Band gap
- NaIn0.9Fe0.1O2: 2.8 eV
- NaAl₁₁O₁₇: 6.0 eV